Another example is Zn₄B₆O₁₃, with a bandgap of about 5.8 eV. Going from Cd0.37Zn0.63Se to LiZnPS₄, the bandgap rises from 2.23 eV to 3.38 eV. The bandgap of YbZnSn is 0 eV, as it is metallic. Cd0.9766Zn0.0234Te is characterized by a bandgap of about 1.51 eV. Another example is Cu1.93Zn0.98Si1.03Se4, with a bandgap of 2.22 eV. Another example is InGaZnO₄, with a bandgap of 3.5 eV. CeZn has a bandgap of 0 eV. It is a metal. V₂Zn₃O₈ is a semiconductor whose bandgap is around 2.96 eV. ZnBi₂O₆ has a bandgap of approximately 1.8 eV.